For KZn2BO3Br2, E_g = 5.93 eV. B (β-rhombohedral) is a semiconductor. Its energy gap is 1.56 eV. What is the energy gap of V3B2? It has none, as it is a metal. The energy gap of OsB2 is 0 eV, as it is metallic. What is the energy gap of UB12? It has none, as it is a metal. B4C's energy gap is 2.09 eV.